Reported measurements

Al2O3 (R-3c) | experimental | unit cell a = 4.761 Å, c = 12.995 Å, 8.50 Å³ per atom
K3Al4P2O8F9 (P21/m, 293 K) | experimental | unit cell 12.53 Å³ per atom
C6H20Cl2N4O4S (C2/c, 110 K) | experimental | unit cell a = 11.674 Å, b = 17.503 Å, c = 6.616 Å
La0.70Y0.30H2 (Fm-3m) | experimental | unit cell a = 5.573 Å
Cs3Cu3Cl7.6Br0.4OH (P21/c, monoclinic, 173 K) | experimental | unit cell a = 13.452 Å, b = 9.736 Å, c = 13.693 Å
La5Sn3I (P63/mcm) | experimental | unit cell a = 9.673 Å, c = 6.987 Å, 31.45 Å³ per atom
LaBiSSeO (P4/nmm, powder, 293 K) | experimental | unit cell a = 4.114 Å, c = 14.082 Å
CrB2 (P6/mmm, hexagonal C32 (AlB2-type)) | experimental | unit cell a = 2.972 Å
AgHgSI0.75Br0.25 (Pmma, 293 K) | experimental | unit cell b = 4.621 Å, c = 9.901 Å
BBr3 (P63/m) | experimental | unit cell a = 6.43 Å, c = 6.847 Å, 30.65 Å³ per atom
Mn2.1Fe0.9Sn (P63/mmc) | experimental | unit cell a = 5.579 Å, c = 4.46 Å
KLi3B4O8 (R-3, 296 K) | experimental | unit cell a = 9.211 Å, c = 19.705 Å, 10.05 Å³ per atom
Mn2CoGa (F-43m, polycrystal) | experimental | unit cell a = 5.877 Å
AsS (P21/c, 293 K) | experimental | unit cell 25.00 Å³ per atom
V4H12C3N2O10 (C2/c, 93 K) | experimental | unit cell 9.58 Å³ per atom
La2C3 (I-43d, powder, 300 K) | experimental | unit cell a = 8.81 Å
Gd2FeCoO6 (Pnma) | experimental | unit cell a = 5.507 Å, b = 7.561 Å
FeHgSb2H18C6Se5N4 (P-1, 296 K) | experimental | unit cell 12.63 Å³ per atom
BaZnF4 (Cmc21, 50 K) | experimental | unit cell a = 4.19 Å, b = 14.518 Å, c = 5.836 Å, 14.79 Å³ per atom
UVAgO6 (P21/c) | experimental | unit cell 14.01 Å³ per atom
Mn0.88Ni2.01Sb (Fm-3m) | experimental | unit cell a = 6.011 Å
LaFeAsO (P4/nmm, tetragonal ZrCuSiAs-type, 300 K) | experimental | unit cell a = 4.037 Å, c = 8.722 Å
La3(ReO5)2 (C2/m) | experimental | unit cell a = 7.901 Å, b = 7.866 Å, c = 7.115 Å
Sr2Fe2H2OF10 (Cmce) | experimental | unit cell a = 7.848 Å, b = 19.867 Å, c = 10.773 Å, 12.35 Å³ per atom